Ga0.25Al0.75As is a semiconductor with a band gap of about 2.0 eV.

Consider Ga0.85In0.15Se, which has a band gap of 1.89 eV.

The band gap in CuGaTe2 amounts to 1.23 eV.

Ga0.2In0.8Sb (E_g = 0.23 eV) is a narrow-gap material.

KGaSnS4 exhibits a band gap of 2.1 eV.

The accepted value for the band gap of LiGaTe2 is approximately 2.31 eV.

CuAl0.75Ga0.25O2 has a band gap of 3.17 eV.

E_g(Ga1.2In0.8O3) = 3.82 eV.

FeGa2.634Al0.366 (E_g = 0.4 eV) is a narrow-gap material.

Take the band gap of Na2Ga2SnS6 to be 2.29 eV.